| Compound | Eg (eV) |
|---|---|
| SrRu4Sb12 | 0 |
| Sr3SiO | 0.84 |
| Sr2SnO4 | 4.6 |
| SrS | 4.1 |
| Sr2YNbO6 | 3.9 |
| SrBi2O6 | 1.93 |
| SrGeOSe2 | 3.16 |
| Sr2CuO3 | 1.5 |
| Sr2CeIrO6 | 0.3 |
| Sr3GeOSe4 | 3.52 |